Table 7. Gap of some solids
Material	Eg (eV)
AgAsSe2	0.9
In0.82Ga0.18As	0.54
magnesium silicon arsenide	1.83
Ga0.917In0.083As0.079Sb0.921	0.62
boron monoarsenide (BAs)	1.82
In0.93Ga0.07As	0.48
RbFe2As2	0
indium(III) arsenide	0.36
molybdenum diarsenide	0
arsenious oxide	4.0